BaSiN2 has a wider bandgap (4.1 eV) than Y4Si3S12 (2.5 eV). Na2In2SiS6 is a wide-gap material whose bandgap is 3.27 eV. Another example is Ag2In2SiSe6, with a bandgap of 1.68 eV. What is the bandgap of UPd2Si2? It has none, as it is a metal. Cu2SrSiS4 has a 3.04 eV bandgap. SiZr3 is a metallic conductor, and has no bandgap. Li2ZnSiS4 is a wide-gap material whose bandgap is around 3.9 eV. Trinickel silicide is a metal ($E_g$ = 0 eV). The accepted value for the bandgap of calcium magnesium silicide (CaMgSi) is 0.26 eV.